| Material | Bandgap (eV) |
|---|---|
| trichromium silicide (Cr₃Si) | 0 |
| triboron silicide (SiB₃) | 2.0 |
| Si₂Sb₂Te₅ | 0.62 |
| Tl₂SiSe₃ | 2.1 |
| Ir₂Si₂Th | 0 |
| LaIrSi | 0 |